CaPd2Ge2 has a band gap of 0 eV. It is a metal. EuGePt is a metallic conductor, and has no band gap. Take the band gap of Cu2SrGeS4 to be about 2.8 eV. Zn2GeO4 ($E_g$ = 4.68 eV) is a wide-gap material.